Table 5. Band gap of some solids
Material	E_g (eV)
RbAuCl4	2.37
Ba0.999Eu0.001ClI	6.26